Some typical values of the band gap are 2.6 eV for YbV₂BiO₈, 0 eV for TlV₆S₈, 0 eV for V₃Pt and 3.72 eV for DyVO₄.